Band gap
- KCdCO3F: 5.11 eV
- LaFS0.81Se0.19: 2.53 eV
- PrSF: 2.6 eV
- barium copper sulfur fluoride (BaCuSF): 3.2 eV
- barium fluoride (BaF2): 10.59 eV
- lanthanum fluorosulfide (LaSF): 2.8 eV
- nickel(II) fluoride (NiF2): 9.0 eV
- NH4Be2BO3F2: 8.12 eV
- Sr2SnS3F2: 3.06 eV
- gadolinium sulfofluoride (GdSF): 2.53 eV